The band-gap energy is 0 eV for UAlRh, 0 eV for UMn2Ge2, 0 eV for UB2 and 0 eV for URu2Al10.